Laboratory data

compound	unit cell (lab-measured)
Cs2Sn0.99Ga0.01I5.99 (Fm-3m)	a = 11.64 Å
K3BP2 (C2/c)	29.2 Å³ per atom
V2Cu3O8 (P-1)	12.0 Å³ per atom
H3C2ClO (P21, 123 K)	11.9 Å³ per atom
C9H8 (P21/c, 120 K)	9.9 Å³ per atom
CaSiO3 (C2/c)	13.3 Å³ per atom
RbNiF3 (P63/mmc)	a = 5.84 Å, c = 14.31 Å, 14.1 Å³ per atom
Al3Sc0.77Hf0.23 (Pm-3m)	a = 4.09 Å
YGe2Ru2 (I4/mmm)	a = 4.22 Å, c = 9.84 Å, 17.6 Å³ per atom
C4BrClN2S2 (Pnma, 5-layer polytype, 100 K)	a = 8.12 Å, b = 6.73 Å, c = 13.6 Å
KBe2BO3F2 (C2)	11.9 Å³ per atom
Mn1.6Fe1.4Sn (P63/mmc)	a = 5.54 Å, c = 4.42 Å
Zn0.5Mg0.5FeMnO4 (Fd-3m, powder, cubic spinel, 300 K)	a = 8.43 Å
Mg0.94Ni0.06Ta2O6 (P42/mnm)	c = 9.21 Å
SiO2 (Pnnm, 133 K)	a = 7.41 Å, b = 14.08 Å, c = 18.67 Å, 18.0 Å³ per atom
CoC6O10N2H4 (C2/c, 293 K)	10.3 Å³ per atom
Bi2TeO5 (Aem2)	a = 11.6 Å, b = 16.46 Å, c = 5.52 Å, 16.5 Å³ per atom
TiN (Fm-3m)	a = 4.22 Å, 9.4 Å³ per atom
Sr2TaO3N (I4/mmm)	a = 4.04 Å, c = 12.61 Å
Ag3SnP7 (P21/m)	a = 6.36 Å, b = 11.07 Å, c = 6.52 Å
LiCrSi2O6 (P21/c, powder, monoclinic pyroxene, low-temperature, 2 K)	a = 9.51 Å, b = 8.57 Å, c = 5.22 Å
FeSe (P4/nmm, powder)	a = 3.77 Å, c = 5.52 Å
C9H7BrO2 (P1, 100 K)	10.4 Å³ per atom
C9H8Br2O3 (P21, 100 K)	11.2 Å³ per atom
PrCd (P4/mmm)	a = 3.77 Å, c = 3.9 Å, 27.7 Å³ per atom
Cu2O (Pn-3m)	a = 4.27 Å, 13.0 Å³ per atom
MnC5O5 (C2/c, 120 K)	15.3 Å³ per atom
AlCuBr4 (P-42c, 293 K)	a = 5.73 Å, c = 10.6 Å, 29.0 Å³ per atom
Rb6Si2O7 (P21/c)	18.5 Å³ per atom
SiC (R3m)	a = 3.08 Å, c = 68 Å, 10.3 Å³ per atom
GdZn0.90Ga0.10 (Pm-3m, CsCl-type cubic, 300 K)	a = 3.6 Å
Ta4AlC3 (P63/mmc, polycrystal)	a = 3.11 Å, c = 24.06 Å